The bandgap in PbTe0.65Se0.35 amounts to around 0.3 eV.

Cr2Ge2Te6 is known to have a bandgap of about 0.6 eV.